Niobium subnitride (Nb2N) is a metal (Eg = 0 eV).

What is the bandgap of samarium niobate? It is approximately 4.95 eV.